Some typical values of the band gap are 0.99 eV for CuInS0.4Se1.6, 1.77 eV for Ba3In2Cu2S2O5, 1.15 eV for Cd(InTe2)2 and 1.78 eV for CsCdInTe3.